Measured properties

[measured] ZrO2 (P42/nmc, nanostructure): Sc2O3 content (±1 mol%) at which the oxygen displacement along c in tetragonal ZrO2, which shrinks as Sc replaces Zr, vanishes at room temperature (tetragonal t'' to cubic boundary): value = 12 mol% Sc2O3